Table 8. Energy gap of some solids
Material	Eg (eV)
Ba2NiWO6	3.2
NbNi2Ga	0
NiMoO4 (C2/m)	2.2
NiC2(SN)2	2.5